Values from experiment

According to lab measurements, CsNdS2 (P63/mmc) has a unit cell of a = 4.205 Å.

According to lab measurements, Mg0.74Zn0.26WO4 (P2/c, 293 K) has a unit cell of a = 4.688 Å, b = 5.688 Å, c = 4.925 Å.